K2Ti6O13
Band-gap energy: 3.5 eV

Sr2Ti0.6Mn0.4O4
Band-gap energy: 1.8 eV